Band gap
- CsHgYSe3: 2.54 eV
- Cs2Ag2SnS4: 2.72 eV
- CsPb2Cl5: 4.27 eV
- CsCl: 8.3 eV
- CsPbBrCl2: 2.88 eV
- CsPbBr0.3Cl2.7: 2.86 eV